Zr2SC is a metal ($E_g$ = 0 eV).

Zr5Re24 is a metallic conductor, and has no energy gap.